Table 8. Band gap of some solids
Material	E_g (eV)
PuGa3	0
Cu2Ga4Te7	1.04
Y3GaS6	2.88
LiBa2GaS4	3.54
FeGa5U	0
RuGa2	0.42
Zn0.5Mg0.5Ga2O4	4.75
Li0.5Ag0.5GaSe2	2.2
GaV	0
Nb3Ga	0